The band gap in silver chromate amounts to 1.8 eV. Copper(I) oxide (Cu₂O) is a semiconductor with a band gap of 2.1 eV. Li₂SnTeO₆ and SrSi₂O₂N₂ have band gaps of 4.0 and 5.88 eV, respectively. It takes 5.41 eV to lift an electron across the band gap of DyOBr. How wide is the band gap in Rh₂O₃ (I)? It's around 1.4 eV.